Experimental results

[experimental] SnSe0.6Te0.4 (Pnma, 295 K): thermal conductivity = 0.4 W/(m K)
[experimental] Zn(GaO2)2 (Fd-3m, 295 K): thermal conductivity = 22 W/(m K)
[experimental] Te (P3121, in the basal plane, 295 K): thermal conductivity = 2 W/(m K)
[experimental] KMgBi (P4/nmm, in the basal plane, 300 K): thermal conductivity = 3.4 W/(m K)
[experimental] ZrCoSb (F-43m, polycrystal, subtracted, 300 K): thermal conductivity = 15 W/(m K)
[experimental] LiCdSb (F-43m, polycrystal, subtracted, 303 K): thermal conductivity = 3.2 W/(m K)
[experimental] BAs (F-43m, 295 K): thermal conductivity = 1320 W/(m K)
[experimental] Ge (Fd-3m, 300 K): thermal conductivity = 60 W/(m K)
[experimental] Y3Al5O12 (Ia-3d, 295 K): thermal conductivity = 11 W/(m K)
[experimental] NaBF4 (Cmcm, polycrystal, 95% dense, 295 K): thermal conductivity = 0.8 W/(m K)
[experimental] SnSe2 (P-3m1, along c, 300 K): thermal conductivity = 0.9 W/(m K)
[experimental] Ca4ErB3O10 (Cm, along b, 295 K): thermal conductivity = 2.5 W/(m K)
[experimental] Cu0.01Bi2TeSe2 (R-3m, subtracted, 295 K): thermal conductivity = 0.47 W/(m K)
[experimental] RuS2 (Pa-3, polycrystal, 300 K): thermal conductivity = 20 W/(m K)
[experimental] Cs(Bi2Te3)2 (C2/m, polycrystal, along b, subtracted, 295 K): thermal conductivity = 0.87 W/(m K)
[experimental] TlCuSe (P4/nmm, polycrystal, 295 K): thermal conductivity = 0.44 W/(m K)